| Crystal | E_g (eV) |
|---|---|
| Gd4O4Se3 | 1.46 |
| K2EuGeSe5 | 1.84 |